The valence and conduction bands of CdGa₂S₂Se₂ are separated by 2.67 eV. GaAs0.25Sb0.75 is a semiconductor whose band gap is 0.68 eV. Bi₂Ga₄O₉ is known to have a band gap of 2.75 eV. Take the band gap of CuGaSnSe₄ to be around 1.42 eV.